| Material | $E_g$ (eV) |
|---|---|
| NbPbS3 | 0 |
| niobium dioxyfluoride (NbO2F) | 3.2 |
| LiNb0.11Ta0.89O3 | 4.01 |
| LaNb3O9 | 3.22 |
| Nb3Be | 0 |
| sodium metaniobate | 3.4 |